Values from experiment

In the laboratory, C5H13O2N2Cl (P21, 100 K) shows a unit cell of 8.52 Å³ per atom.

According to lab measurements, C4H4N6O5 (P21/c) has a unit cell of b = 15.85 Å.

According to lab measurements, NiSn (Pbam) has a unit cell of a = 5.2 Å, b = 24.452 Å, c = 4.091 Å, 16.26 Å³ per atom.

According to lab measurements, Cs3AlGe2O7 (C2/c) has a unit cell of 19.47 Å³ per atom.

In the laboratory, DyGa1.24Si0.76 (I41/amd, 120 K) shows a unit cell of c = 14.231 Å.

According to lab measurements, BaCd2As2 (P-3m1, powder) has a unit cell of a = 4.516 Å.

According to lab measurements, Zr3Si2 (P4/mbm, powder) has a unit cell of c = 3.697 Å.

According to lab measurements, Th2FeB10 (Pbam) has a unit cell of a = 5.627 Å, b = 11.261 Å, c = 4.183 Å.

According to lab measurements, CaCl2O8 (Pbca, 295 K) has a unit cell of a = 9.062 Å, b = 13.751 Å, c = 9.509 Å, 13.46 Å³ per atom.

In the laboratory, I2O3F6 (P21/c) shows a unit cell of 15.40 Å³ per atom.

In the laboratory, LuMn2Ge2 (I4/mmm, 300 K) shows a unit cell of a = 3.939 Å, c = 10.809 Å.

According to lab measurements, Y2RuMg2 (I4/mmm, powder) has a unit cell of a = 3.44 Å, c = 20.19 Å.

In the laboratory, C5H6Cl2HgI2N2 (P-1, 150 K) shows a unit cell of 16.75 Å³ per atom.

According to lab measurements, CuIr2Te0.1S3.9 (Fd-3m, cubic spinel, 300 K) has a unit cell of a = 9.852 Å.

In the laboratory, NdCo4B4 (P42/n) shows a unit cell of a = 7.07 Å, c = 3.822 Å, 10.61 Å³ per atom.

According to lab measurements, ZnNi (P4/mmm) has a unit cell of a = 2.754 Å, c = 3.214 Å, 12.19 Å³ per atom.